Cs₄PbCl₆ is a wide-gap material. Its band gap is 4.37 eV.

CsInSn₂Se₆ and CsPbBr1.8Cl1.2 have band gaps of 1.78 and 2.53 eV, respectively.

Cs₃Sb₂I₉'s band gap is 2.04 eV.